InSb (F-43m, powder) | experimental | unit cell a = 6.479 Å
Cs2ZnAgC5S5N5 (Pmn21, 293 K) | experimental | unit cell a = 10.899 Å, b = 5.876 Å, c = 13.378 Å, 22.55 Å³ per atom